Take the gap of BaAu2S2 to be 2.49 eV. Ba3In2O5Cu2S1.5Se0.5 is a semiconductor with a gap of 1.65 eV. Ba3Sc2Ag2Se2O5 has a 2.58 eV gap. LiB3O5 is known to have a gap of about 7.78 eV. For Sr2Mg(BO3)2, the gap is 7.21 eV. For B6P, the gap is 3.3 eV.